| Crystal | $E_g$ (eV) |
|---|---|
| InI3 (P21/c) | 2.71 |
| CsIO2F2 | 4.5 |
| CsMgI3 | 4.8 |
| La3Ge2S8I | 3.1 |
| SnI2 | 2.4 |
| AgI (wurtzite) | 3.0 |
| BiOBr0.875I0.125 | 2.0 |
| Pb0.1Cd0.9I2 | 2.96 |
| GeI2 | 2.59 |
| AgIO4 | 1.69 |